Band gap
- La2PbSe4: 1.26 eV
- LaOBiS2: 1.0 eV
- LaCuSb2: 0 eV
- La2Se3: 2.3 eV
- LaCuOTe: 2.31 eV
- La3Ga5.5Nb0.5O14: 3.95 eV